Consider LaNb3O9, which has a forbidden gap of approximately 3.22 eV. La3TaO7 possesses a forbidden gap of approximately 4.6 eV. Another example is LaBi2ClO4, with a forbidden gap of around 2.79 eV. LaCuGa3 has no forbidden gap: it is a metal. The forbidden gap of dilanthanum triselenide (La2Se3) is approximately 2.3 eV. The conduction band of La4Ge3S6O6 lies about 3.67 eV above its valence band.